Table 5. Bandgap of some solids
Material	$E_g$ (eV)
Zn2In2S5	2.62
tantalum nickel sulfide (Ta2NiS5)	0.27
lanthanum sulfofluoride (LaSF)	2.8
MgYb2S4	2.5
nickel thiogallate (NiGa2S4)	1.5
Li2ZnGeS4	4.07